Hg₃Te₂I₂ possesses an energy gap of 1.93 eV. The energy gap in LiCu₃TiTe₄ amounts to 1.34 eV.